| Material | Eg (eV) |
|---|---|
| TmV2BiO8 | 2.61 |
| PrZnAsO | 1.9 |
| Li3TaO4 | 4.65 |
| Ca2InSbO6 | 4.5 |
| Ti0.95Sb0.05O2 | 3.1 |
| LaSO | 2.56 |